Bandgap
- LaBiSSeO: 0.5 eV
- BaMnSnS4: 1.9 eV
- Cu0.59Ga0.575Ge0.42S2: 2.41 eV
- Zn0.07Cd0.93S: 2.5 eV